Laboratory data

formula, source, value [Zn fraction x]
"HgSe (F-43m): Fraction x of Hg replaced by Zn in Hg1-xZnxSe at which the inverted (negative) gap of HgSe passes through zero at low temperature, turning the semimetal into a semiconductor as x rises", measured, 0.06